Table 9. Gap of some solids
Material	$E_g$ (eV)
Ba2InO3F	4.28
BaIn2O4	2.8
Cu3Cd2In3S8	1.43
In2Se3 (R3m)	1.35